Table 5. Band gap of some solids
Material	Eg (eV)
La4Se3O4	1.89
Hg4BiSe2Cl5	2.53
Ga0.6In1.4Se3	2.09
Ag2SeO3	3.72
Na3CuSnSe4	2.07
TlInGe2Se6	2.38
CdCr2Se4	1.3
CuGaSnSe4	1.42
Mg2GeSe4	2.02
SnSe0.8Te0.2	0.6